NaZrCuSe3
Bandgap: 1.0 eV

elemental sodium (Na)
Bandgap: 0 eV

sodium manganese phosphate (NaMnPO4)
Bandgap: 5.18 eV

Na2La2Ti3O10
Bandgap: 3.5 eV

Li0.2Na0.8AsSe2
Bandgap: 1.57 eV

Na3BiO4
Bandgap: 2.61 eV